{"formula": "Ti2Cu (I4/mmm)", "source": "measured", "unit cell": "a = 2.944 Å, c = 10.786 Å"}
{"formula": "C5H6ON2S (P21/c, 90 K)", "source": "measured", "unit cell": "9.97 Å³ per atom"}
{"formula": "CsPO2F2 (Pnma)", "source": "measured", "unit cell": "a = 8.437 Å, b = 6.796 Å, c = 8.06 Å, 19.26 Å³ per atom"}
{"formula": "Rb2B2Se7 (C2/c)", "source": "measured", "unit cell": "27.76 Å³ per atom"}
{"formula": "VH20S2N2O14 (P21/c)", "source": "measured", "unit cell": "9.16 Å³ per atom"}
{"formula": "Pr2Ga7Ni (I4/mmm)", "source": "measured", "unit cell": "a = 4.275 Å, c = 10.311 Å"}
{"formula": "YbAl3C3 (P63/mmc)", "source": "measured", "unit cell": "a = 3.399 Å"}
{"formula": "NaBH8C4O4 (C2/c, 113 K)", "source": "measured", "unit cell": "9.01 Å³ per atom"}
{"formula": "SnSe (Pnma, orthorhombic Pnma (low-temperature phase))", "source": "measured", "unit cell": "c = 11.5 Å"}
{"formula": "KCSO3F3 (P21)", "source": "measured", "unit cell": "15.91 Å³ per atom"}
{"formula": "FeSb3 (Im-3, film, 30 nm, 300 K)", "source": "measured", "unit cell": "a = 9.154 Å"}
{"formula": "EuS (Fm-3m)", "source": "measured", "unit cell": "a = 5.97 Å"}
{"formula": "FeWO4 (P2/c)", "source": "measured", "unit cell": "11.26 Å³ per atom"}
{"formula": "Sn0.975Al0.025O2 (P42/mnm, nanostructure)", "source": "measured", "unit cell": "a = 4.735 Å, c = 3.184 Å"}
{"formula": "CePdP (P63/mmc)", "source": "measured", "unit cell": "a = 4.251 Å, c = 7.81 Å"}
{"formula": "Ta0.8W0.2C (Fm-3m)", "source": "measured", "unit cell": "a = 4.425 Å"}
{"formula": "La0.7Y0.25Eu0.05AlO3 (R-3c)", "source": "measured", "unit cell": "a = 5.333 Å, c = 13.065 Å"}
{"formula": "CuNiSb2 (P-3m1, powder, 300 K)", "source": "measured", "unit cell": "a = 4.057 Å, c = 5.134 Å"}
{"formula": "K2ZnP2O7 (P42/mnm)", "source": "measured", "unit cell": "a = 7.858 Å, c = 11.322 Å, 14.56 Å³ per atom"}
{"formula": "GaTe (P63/mmc, film)", "source": "measured", "unit cell": "a = 4.05 Å"}
{"formula": "K2Si4O9 (P63/m)", "source": "measured", "unit cell": "a = 6.612 Å, c = 9.51 Å, 12.00 Å³ per atom"}
{"formula": "Sm2Si2.5Al0.5O3.5N3.5 (P-421m)", "source": "measured", "unit cell": "a = 7.726 Å, c = 5.028 Å"}
{"formula": "C6H19PO7N4 (P21, 130 K)", "source": "measured", "unit cell": "8.35 Å³ per atom"}
{"formula": "Sr2CoTeO6 (P21/c, powder, 295 K)", "source": "measured", "unit cell": "a = 5.642 Å"}